Experiments find that Fe0.1Ni0.9 (Fm-3m, 5 K) has a saturation moment per atom of 0.868 μB.
Experiments find that Mn5Si0.5P0.5B2 (I4/mcm, 5 K) has a saturation moment per atom of 0.71 μB.
Experiments find that Co1.52Mn1.48Ga (F-43m, 5 K) has a saturation moment per atom of 0.7875 μB.
Experiment gives Co0.4Fe2.6O4 (Fd-3m, nanostructure, cubic spinel, 5 K) a saturation moment per atom of 0.5001 μB.